compound & method & elastic constant C44 [GPa] \\
\hline
Ni (Fm-3m) & experiment & 124 \\
Gd (P63/mmc) & experiment & 20.77 \\
Al (Fm-3m, 300 K) & experiment & 28.34 \\
InAs (F-43m) & experiment & 39 \\
K (Im-3m) & experiment & 1.9 \\
AgCl (Fm-3m, 20 K) & experiment & 6.892 \\
GaSe (P-6m2, 295 K) & experiment & 9 \\